Na6ZnS4
Band gap: 3.47 eV

NaAsSe2
Band gap: 1.87 eV

Na6CdS4
Band gap: 2.92 eV

iron orthoniobate
Band gap: 2.05 eV

NbReSi
Band gap: 0 eV

bismuth titanium niobate (Bi3TiNbO9)
Band gap: 3.1 eV